The valence and conduction bands of BaHgSnS₄ are separated by around 2.77 eV. $E_g$(BaPS₃) = 4.3 eV.